Sr(ZnGe)₂ is a metallic conductor, and has no energy gap. The energy gap in Sr₃GeOS₄ amounts to 4.1 eV. For Sr₂CdGe₂OS₆, E_g = 3.13 eV. BaCdGeS₄ has an energy gap of 2.58 eV. GeO₂ (rutile) is characterized by an energy gap of approximately 4.68 eV. Cs₂HgGe₃S₈ has a 3.27 eV energy gap. Ge₁₀Lu₅Rh₄ is metallic, so its energy gap is 0 eV. La₅Ge₃ is metallic, so its energy gap is 0 eV. The accepted value for the energy gap of Cu0.665Ga0.635Ge0.36S2 is approximately 2.28 eV. Nb₂GeC is metallic, so its energy gap is 0 eV.